The energy gap is 1.4 eV for KZrCuS3, 0 eV for CuCr2Se4, 0 eV for YMg2Cu9, 2.21 eV for CuAl0.5Ga0.5Se2, 1.3 eV for CuNb3O8, 0 eV for Mg2Cu, 0 eV for Cu3Pd, 2.99 eV for copper monobromide, 1.5 eV for copper tantalum nitride and 2.1 eV for cuprous oxide (Cu2O).